{"formula": "C9H8BrNO (P-1, 298 K)", "source": "measured", "unit cell": "a = 7.471 Å, b = 7.526 Å, c = 9.411 Å"}
{"formula": "MnCuO2 (P-1, powder, 2 K)", "source": "measured", "unit cell": "a = 2.88 Å"}
{"formula": "RbMnCuS2 (I4/mmm)", "source": "measured", "unit cell": "a = 4 Å"}
{"formula": "BeSe (F-43m)", "source": "measured", "unit cell": "a = 5.137 Å"}
{"formula": "PH6C5NO3 (Pna21, 295 K)", "source": "measured", "unit cell": "a = 7.546 Å, b = 10.948 Å, c = 7.804 Å, 10.07 Å³ per atom"}
{"formula": "ScPt3 (Pm-3m)", "source": "measured", "unit cell": "a = 3.958 Å, 15.50 Å³ per atom"}
{"formula": "Tl3SbS3 (R3m)", "source": "measured", "unit cell": "a = 9.519 Å, c = 7.364 Å"}
{"formula": "Cu2S (P43212)", "source": "measured", "unit cell": "a = 3.996 Å, c = 11.287 Å, 15.02 Å³ per atom"}
{"formula": "C6H4Br5Mo2S4 (R-3, 300 K)", "source": "measured", "unit cell": "a = 16.877 Å, c = 14.94 Å, 19.50 Å³ per atom"}
{"formula": "NbSeBr3 (P2/c, 293 K)", "source": "measured", "unit cell": "28.31 Å³ per atom"}
{"formula": "Pr5B2C5 (P4/ncc, 293 K)", "source": "measured", "unit cell": "a = 8.448 Å, c = 10.97 Å, 16.31 Å³ per atom"}
{"formula": "K2SiF6 (Fm-3m)", "source": "measured", "unit cell": "a = 8.142 Å, 14.99 Å³ per atom"}